For CeNi5, the band gap is zero. NiSi is a metal, with no band gap. HoNi2B2C is a metallic conductor, and has no band gap. For NiTa3S6, the band gap is zero. Ni21Zr8 is a metallic conductor, and has no band gap. What is the band gap of NiB? It has none, as it is a metal. HfNiSn possesses a band gap of about 0.49 eV. Ne is known to have a band gap of 21.58 eV. Consider RbNdTa2O7, which has a band gap of about 4.54 eV. What is the band gap of Nd? It has none, as it is a metal.